Experimental results

composition, source, unit cell
"FeH6Ru2C6Cl6O9 (P-1, 120 K)", measured, 16.04 Å³ per atom